Cu2ZnSn0.5Si0.5S4
Band gap: 1.7 eV

NaSn0.5Fe0.5S2
Band gap: 1.5 eV

LaRhSn
Band gap: 0 eV

Ti0.99Sn0.01O2
Band gap: 3.32 eV